formula, source, unit cell
"CaTiO3 (Pnma, orthorhombic GdFeO3-type perovskite, Pbnm setting, 300 K)", experimental, "a = 5.38 Å, b = 5.443 Å, c = 7.641 Å"
LaNi0.5Ti0.45Co0.05O3 (Pnma), experimental, "a = 5.527 Å, b = 7.819 Å, c = 5.535 Å"
"C4H10Cl4MoO2 (Cc, 100 K)", experimental, "a = 8.069 Å, b = 11.306 Å, c = 11.7 Å"
Ba5Ho8Mn4O21 (I4/m), experimental, "a = 13.851 Å, c = 5.745 Å, 14.50 Å³ per atom"
"KVCu2Se4 (Ama2, 293 K)", experimental, "a = 7.58 Å, b = 18.484 Å, c = 5.565 Å, 24.37 Å³ per atom"
"C6H2ONBr2Cl3 (P21/c, 150 K)", experimental, 17.71 Å³ per atom
"Ca2PN3 (Cmce, powder)", experimental, "a = 5.191 Å, b = 10.316 Å, c = 11.289 Å"
"Ba5Ta2Cl2O9 (P63/mmc, 150 K)", experimental, "a = 5.979 Å, c = 24.796 Å, 21.32 Å³ per atom"